| Compound | Eg (eV) |
|---|---|
| Na4SnSe4 | 2.17 |
| Na2Ga2SnS6 | 2.29 |
| Cs2NaScI6 | 3.1 |
| Na3Cu4S4 | 0 |
| sodium fluoride | 11.5 |
| trisodium antimonide (Na3Sb) | 1.1 |